Tetraarsenic tetrasulfide (As₄S₄) is known to have a band gap of 2.5 eV.

Eu(ZnAs)₂ ($E_g$ = 1.12 eV) is a semiconductor.

Diiron arsenide is a metal, with no band gap.

BaPd₂As₂ is a metal, with no band gap.

Indium(III) arsenide exhibits a band gap of 0.36 eV.

For As0.41P0.59, the band gap is 0.19 eV.